compound & method & formation enthalpy [kJ/mol] \\
\hline
Mg2Pt (I4/mcm, powder, 298 K) & experiment & -195.6 \\
RbF (Fm-3m, 298 K) & experiment & -558 \\